formula & method & ordered moment [μB] \\
\hline
GdN (Fm-3m, film, 79.4 nm, for Gd) & experiment & 7 \\
UAsS (P4/nmm, by neutron scattering, for U) & experiment & 1.2 \\
YTiO3 (Pnma, powder, for Ti, 2 K) & experiment & 0.75 \\
FeF2 (P42/mnm, at a low temperature, for Fe) & experiment & 4 \\
NdFe4Sb12 (Im-3, filled skutterudite, LaFe4P12-type, for Nd) & experiment & 2 \\
KFeCl3 (Pnma, powder, for Fe, 4.2 K) & experiment & 4.1 \\
Ba2PrRuO6 (P21/c, powder, for Ru, 7 K) & experiment & 2 \\
Bi4Fe5O13F (P42/mbc, powder, tetragonal Cairo pentagonal, phase I, for Fe, 1.5 K) & experiment & 3.3 \\
Mn2FeMoO6 (R3, powder, for Mo, 10 K) & experiment & 1.1 \\
MnSc2S4 (Fd-3m, cubic spinel, for Mn, 1.38 K) & experiment & 5.3 \\
MnTe (P63/mmc, for Mn, 2 K) & experiment & 4.6 \\
TlFeS2 (C2/m, powder, for Fe) & experiment & 1.9 \\